| Material | Band gap (eV) |
|---|---|
| CsSnCl₃ | 2.8 |
| Cs₂CdSn₃Se₈ | 2.16 |
| Sn₄As₃ | 0 |
| Ba3Sn0.87Bi2.13Se8 | 0.79 |